Energy gap
- Hg0.8Cd0.2Te: 0.17 eV
- Hg3Li: 0 eV
- mercury chromium selenide: 0.84 eV
- TlHgCl3: 2.74 eV
- CuHgSCl: 1.52 eV
- mercury(II) sulfate: 4.13 eV
- YHg3: 0 eV
- mercury sulfide: 2.0 eV
- Hg3Te2Br2: 2.7 eV
- Hg2Ta2O7: 1.8 eV